| Crystal | Eg (eV) |
|---|---|
| Zr0.2Ti0.8S3 | 1.19 |
| RhZr₂ | 0 |